BiB2O4(OH) is known to have a band gap of approximately 4.28 eV.

The conduction band of Sr2GaNbO6 lies 3.8 eV above its valence band.

Sm2Ti2O7 is known to have a band gap of 3.5 eV.

Fe2TiO5 (E_g = 2.2 eV) is a semiconductor.